{"formula": "InCuSe2 (I-42d, polycrystal): Upper limit of the CoSe fraction x in (CuInSe2)1-x(CoSe)x, where Co replaces Cu and In equally, for which the cation-ordered chalcopyrite phase persists; from x = 0.1 to 0.25 it gradually turns into a phase with Cu, Co and In mixed at random on the cation sites", "source": "experimental", "value [mole fraction x of CoSe]": 0.1}